Bandgap
- Zr2Fe: 0 eV
- Ga3Zr5: 0 eV
- ZrO2: 5.8 eV
- Zr4Al3: 0 eV
- Zr3N4 (I-43d): 1.6 eV
- EuZrS3: 1.09 eV